BaS exhibits an energy gap of 3.8 eV. Ba₃ScInO₅Cu₂S₂ exhibits an energy gap of 2.41 eV.